The band gap of LiZnN (1.98 eV) is narrower than that of SrLiAl3N4 (4.7 eV).

How wide is the band gap in LiBa2InS4? It's about 3.05 eV.

What is the band gap of Li0.2Na0.8AsSe2? It is about 1.57 eV.